Experimental results

CeRhSi3 (I4mm, polycrystal, 295 K) | lab-measured | unit cell a = 4.235 Å, c = 9.788 Å
Fe1.02Rh0.98 (Fm-3m, 109 nm, 295 K) | lab-measured | unit cell a = 3.761 Å
GePt (Pnma) | lab-measured | unit cell a = 5.732 Å, b = 3.701 Å, c = 6.088 Å, 16.14 Å³ per atom
Sn0.942Ga0.039Te (Fm-3m) | lab-measured | unit cell a = 6.3 Å
C13H9BrO (P-1, 100 K) | lab-measured | unit cell 10.97 Å³ per atom
AlMoP2O9 (P4/ncc) | lab-measured | unit cell a = 8.803 Å, c = 8.697 Å, 12.96 Å³ per atom
BaGd2ZnO5 (Pnma) | lab-measured | unit cell a = 12.494 Å, b = 5.774 Å, c = 7.157 Å, 14.34 Å³ per atom
Ga2MoSe2O10 (Pnma, 293 K) | lab-measured | unit cell a = 8.74 Å, b = 6.013 Å, c = 15.022 Å, 13.16 Å³ per atom
BaSr(MoO4)2 (I41/a) | lab-measured | unit cell a = 5.507 Å, c = 12.479 Å
TiTa2O6 (P42/mnm) | lab-measured | unit cell a = 4.734 Å
RbEuAsS3 (P21/c, 100 K) | lab-measured | unit cell 26.42 Å³ per atom
UCoO4 (Imma) | lab-measured | unit cell a = 6.497 Å, b = 6.952 Å, c = 6.497 Å
EuB6 (Pm-3m, cubic hexaboride) | lab-measured | unit cell a = 4.185 Å
UMn2Al20 (Fd-3m, cubic CeCr2Al20 type, 300 K) | lab-measured | unit cell a = 14.326 Å
Er2CoAl4Ge2 (I4/mmm) | lab-measured | unit cell a = 4.097 Å, c = 19.343 Å
DySi2Rh3 (P6/mmm) | lab-measured | unit cell a = 5.486 Å, c = 3.541 Å, 15.38 Å³ per atom
DyTaO4 (P2/c, powder, 300 K) | lab-measured | unit cell b = 5.47 Å
Ru0.85Co0.15O2 (P42/mnm) | lab-measured | unit cell a = 4.506 Å, c = 3.057 Å
BiSCl0.752I0.248 (Pnma) | lab-measured | unit cell a = 8.108 Å, b = 4.043 Å, c = 9.901 Å
Li0.95Mn0.025TaO3 (R3c, 298 K) | lab-measured | unit cell a = 5.162 Å, c = 13.76 Å
Cd0.987Mn0.013GeAs2 (I-42d) | lab-measured | unit cell a = 5.944 Å, c = 11.216 Å
Ca3Co1.3Ir0.7O6 (R-3c, 300 K) | lab-measured | unit cell a = 9.193 Å, c = 10.802 Å
CsSb2PO8 (C2/m) | lab-measured | unit cell 15.97 Å³ per atom
Ca4MgB4H6C2O18 (C2/m) | lab-measured | unit cell 9.28 Å³ per atom